For V3Ir, the gap is zero. HfV2 is a metal, with no gap. Ti0.993V0.007O2 has a wider gap (3.18 eV) than RbVO3 (3.1 eV). Cu3V2O8 is a semiconductor with a gap of around 2.0 eV. It takes about 2.9 eV to lift an electron across the gap of Mg2YVO6. The accepted value for the gap of Sr3V2O8 is 3.75 eV. VBe12 is metallic, so its gap is 0 eV. Sr2V2O7 exhibits a gap of around 2.97 eV. It takes 3.61 eV to lift an electron across the gap of ScV0.4P0.6O4.